Laboratory data

compound & method & unit cell \\
\hline
CePO4 (P21/c) & experiment & 12.45 Å³ per atom \\
Cu1.92Zn0.98Ge0.18Si0.85Se4 (Pc) & experiment & b = 6.743 Å \\
K2Cr2O7 (P-1) & experiment & 16.42 Å³ per atom \\
Sn2Pt (Fm-3m) & experiment & a = 6.439 Å, 22.25 Å³ per atom \\